It takes 2.46 eV to lift an electron across the forbidden gap of C18H14N2O2S2.

The forbidden gap in C4H10N2O4 amounts to about 5.1 eV.

C14H14N2O2 (E_g = 2.5 eV) is a semiconductor.

The forbidden gap in MgSn(OH)6 amounts to approximately 4.09 eV.

C16H24Cl4CuN2 is known to have a forbidden gap of about 2.53 eV.

The forbidden gap of yttrium(III) hydride is approximately 2.45 eV.